CoPS possesses a band gap of 0.4 eV.

CuCo2S4 is a metallic conductor, and has no band gap.

What is the band gap of CeCoGe3? It has none, as it is a metal.

Li2Co(WO4)2 is characterized by a band gap of about 2.96 eV.

CoHf2 is a metal (Eg = 0 eV).

It takes 2.77 eV to lift an electron across the band gap of Sr2CoGe2S6O.

The band gap of CeCo3B2 is 0 eV, as it is metallic.

For PuCoGa5, the band gap is zero.

CoP2 is a narrow-gap material whose band gap is about 0.34 eV.

The band gap of CoSb2 is 0.17 eV.